GaP0.2As0.8 is characterized by a band gap of 1.65 eV. As0.7P0.3 (Eg = 0.28 eV) is a narrow-gap material.